Measurements on UMnH6O3F6 (C2/c, 294 K) yield a unit cell of 10.2 Å³ per atom.
Measurements on C5H6N (P21/c, 298 K) yield a unit cell of 9.3 Å³ per atom.
Measurements on HgIBr (Cmc21, 299 K) yield a unit cell of a = 4.68 Å, b = 7.15 Å, c = 13.37 Å.
By experiment, one obtains for NaW6NCl18 (P63/m) a unit cell of a = 8.84 Å, c = 17.84 Å, 23.2 Å³ per atom.
By experiment, one obtains for Bi2.92Pb0.02Te1.01Se1.73S0.32 (P-3m1) a unit cell of a = 4.26 Å, c = 23.25 Å.
By experiment, one obtains for Dy2Ni2Ga (Immm, polycrystal) a unit cell of c = 8.26 Å.
Measurements on Al4Cu2O7 (F-43m) yield a unit cell of a = 8.09 Å, 10.2 Å³ per atom.
By experiment, one obtains for SmFeO3 (Pnma, powder, 301 K) a unit cell of a = 5.6 Å.